| Compound | Eg (eV) |
|---|---|
| dysprosium nickel borocarbide (DyNi₂B₂C) | 0 |
| boron subphosphide | 3.3 |
| diboron trioxide (B₂O₃) | 9.0 |
| Mn₃B₄ | 0 |
| Re₂B | 0 |
| boron arsenide (BAs) | 1.82 |
| thulium nickel borocarbide | 0 |
| boron monosulfide | 3.1 |
| lanthanum tetraboride | 0 |
| iron tetraboride (FeB₄) | 0 |